Experiments find that Ba5Ge3 (P4/ncc, 298 K) has a unit cell of a = 8.519 Å, c = 16.554 Å, 37.54 Å³ per atom.
Experiment gives C10H11ClO2 (P-1, 296 K) a unit cell of 10.12 Å³ per atom.
Experiments find that HoMo16O44 (R-3, 293 K) has a unit cell of a = 10.774 Å, c = 27.406 Å, 15.05 Å³ per atom.
Experiments find that V2Te2H16C5N2O10 (P-1, 100 K) has a unit cell of 10.32 Å³ per atom.
Experiments find that Lu0.98Bi0.02VO4 (I41/amd) has a unit cell of a = 7.026 Å, c = 6.235 Å.
Experiments find that TbTlPd (P-62m) has a unit cell of a = 7.751 Å, c = 3.771 Å, 21.80 Å³ per atom.
Experiments find that Al2ZnO4 (Fd-3m) has a unit cell of a = 8.085 Å, 9.44 Å³ per atom.
Experiment gives FeS (P-62c) a unit cell of a = 5.958 Å, c = 11.74 Å.
Experiment gives Ba2GeS4 (Pnma) a unit cell of a = 8.959 Å, b = 6.885 Å, c = 12.218 Å, 26.92 Å³ per atom.
Experiments find that Nd4MnSe6O (P63mc, 153 K) has a unit cell of a = 9.555 Å, c = 6.952 Å.
Experiment gives Ca2AlF7 (Pnma) a unit cell of a = 7.685 Å, b = 6.998 Å, c = 9.549 Å, 12.84 Å³ per atom.
Experiments find that Zn2SnO4 (Fd-3m, powder) has a unit cell of a = 8.683 Å.
Experiments find that Sc6OsTe2 (P-62m, polycrystal, 295 K) has a unit cell of c = 3.915 Å.
Experiments find that C42H42F2N4S2 (P-1, 293 K) has a unit cell of a = 7.155 Å, b = 7.867 Å, c = 17.71 Å.
Experiments find that Ir0.67Pt0.33 (Fm-3m, fcc solid solution, 300 K) has a unit cell of a = 3.87 Å.
Experiments find that NdSb0.8Te1.2 (P4/nmm) has a unit cell of c = 9.36 Å.